Values from experiment

Experiments find that Li3PS4 (Pmn21, powder) has a unit cell of a = 7.708 Å, b = 6.535 Å, c = 6.136 Å.
Experiment gives SiC6O8N4H12 (P-1, 173 K) a unit cell of 10.42 Å³ per atom.
Experiments find that C4H11NO2 (P21/c, powder, 300 K) has a unit cell of b = 11.042 Å.
Experiment gives Cu2NiSn (Fm-3m) a unit cell of a = 5.968 Å.
Experiment gives PuPt3 (Pm-3m) a unit cell of a = 4.107 Å, 17.32 Å³ per atom.
Experiments find that NdCu1.06As2 (P4/nmm) has a unit cell of a = 3.979 Å, c = 10.016 Å.
Experiments find that Ba2YbSbO6 (Fm-3m, powder) has a unit cell of a = 8.368 Å.
Experiments find that HoRh (Pm-3m) has a unit cell of a = 3.377 Å, 19.26 Å³ per atom.